Hg3Bi2S2Cl8
Bandgap: 3.26 eV

Cd0.2595Hg0.7405Te
Bandgap: 0.16 eV

Hg2Cl2
Bandgap: 3.5 eV

SrHgGeSe4
Bandgap: 2.42 eV

Cd0.2995Hg0.7005Te
Bandgap: 0.23 eV

Hg3S2I2
Bandgap: 2.25 eV